| composition | nanoindentation hardness [GPa], experimental |
|---|---|
| WC (P-6m2, load 0.006 N) | 31.1 |
| Al2.9285Ni2.0495Fe0.022 (P-3m1, load 0.05 N) | 15.05 |
| Ta0.18V0.82C (Fm-3m, load 0.006 N) | 30.9 |
| NbCo2 (Fd-3m, polycrystal, load 0.04 N) | 14.7 |
| Ti0.23Nb0.77C (Fm-3m, load 0.006 N) | 31.3 |
| LiCoO2 (R-3m, polycrystal, 95% dense) | 8.2 |
| Ta2TiO7 (C2/m) | 9 |
| AuSn2 (Pbca, polycrystal) | 2.9 |
| Li (Im-3m, polycrystal) | 0.0075 |
| NiCoCr (Fm-3m) | 2.74 |
| TiSi (Pnma, polycrystal, load 0.05 N) | 17 |
| Zn8Cu5 (I-43m, polycrystal) | 6.81 |